Experimental results

formula & method & value [A] \\
\hline
SiC (F-43m, 3-layer polytype, 295 K): Distance of near-substitutional Mn from the ideal Si site in as-implanted 3C-SiC (1e13 Mn per cm2), upper end of a rough, preliminary range of 0.05-0.20 A & experiment & 0.2 \\
In2O3 (R-3c, powder): Lattice constant a of Pbcn In2O3 (4 formula units per cell) made from the R-3c phase and recovered to ambient pressure; the R-3c phase has a = 5.4814 A, c = 14.4998 A (6 formula units) & experiment & 7.9295 \\
MgSiN2 (Pna21, powder): Lattice constant c (hexagonal axes, three formula units per cell) that MgSiN2 takes after changing from Pna21 to the rhombohedral R-3m high-pressure form; the value of the R-3m form itself, not a difference & experiment & 14.558 \\
Pd (Fm-3m, nanostructure): Mean distance from a Ru atom to its nearest metal neighbours (Ru or Pd) in fcc Pd0.5Ru0.5 nanoparticles; shorter than the Pd-Pd distance of 2.740 A measured in pure Pd & experiment & 2.699 \\
Bi2TeSe2 (R-3m, powder): Lattice constant a (hexagonal axes) of rhombohedral Bi2Se2Te compressed to 5.5 GPa & experiment & 4.0833 \\
TiC (Fm-3m): Shortening of the average nearest-neighbour Ti-C distance below half the lattice constant, caused by carbon vacancies in TiC0.76 and TiC0.79 (positive means shorter) & experiment & 0.03 \\
KIO3 (P1): Lattice constant a (rhombohedral axes) at 8.7 GPa of the R3 phase that triclinic P1 KIO3 turns into above 7 GPa & experiment & 5.89 \\
CaIrO3 (Cmcm, powder): Lattice constant b (Cmcm, across the layers) under 9.72 GPa at room temperature, down from 9.8816 Å at zero pressure & experiment & 9.6587 \\
CaGeO3 (P-1): Mean cation-oxygen bond length of the mixed tetrahedral site T1 (79.1% Ge, 20.9% Si) in wollastonite-type CaGeO3 with 15% of the Ge replaced by Si & experiment & 1.703 \\
AlHO2 (Pmn21, 295 K): Lattice constant along the twofold screw axis (a in P21nm, c in standard Pmn21) at 7.85 GPa, down from 4.7202 A at ambient pressure & experiment & 4.64 \\
NbN (P63mc): Cubic lattice constant a of NbN in the rocksalt phase (delta-NbN, Fm-3m); the value of that phase itself, not a difference from wurtzite & experiment & 4.391 \\
In3S4 (Fd-3m, powder): Mean octahedral (Fe,In)-S bond length in the spinel Fe0.52In2.32S4, with Fe on the octahedral sites only; 1.4% shorter than the 2.63 Å of Fe-free In2.67S4 & experiment & 2.593 \\
Cu (Fm-3m, nanostructure): Lattice constant a of copper in the hexagonal close-packed (2H, P63/mmc) structure instead of fcc, in nanocrystals about 63 nm across & experiment & 2.57 \\
In2Se3 (R3m, powder, 295 K): Lattice constant a (hexagonal axes) of R3m α-In2Se3 under 0.4 GPa of hydrostatic pressure at room temperature & experiment & 3.994 \\
LaCuO3 (R-3c, powder): Lattice constant a of the tetragonal perovskite form of LaCuO3 (one formula unit per cell, refined in P4/m, slightly oxygen-deficient at LaCuO2.95), as opposed to the rhombohedral R-3c form & experiment & 3.819 \\
BN (P-6m2, film, 1 layer): Si-N distance projected onto the sheet plane (not the full bond length) between an isolated Si atom substituting for B in monolayer h-BN and its nearest N neighbours; about 0.1 A longer than the B-N bond of about 1.45 A in the undoped sheet & experiment & 1.55 \\